Band gap
- UAlRh: 0 eV
- Rh: 0 eV
- Hf2Rh: 0 eV
- URhIn5: 0 eV